LaRu2 is a metal, with no band gap. LaRu4P12 has no band gap: it is a metal. LaMg3 has no band gap: it is a metal. CsLaGeS4 is a wide-gap material. Its band gap is 3.6 eV. La3Ni4Si4 is a metal ($E_g$ = 0 eV). La2Ti2O7 exhibits a band gap of about 3.8 eV.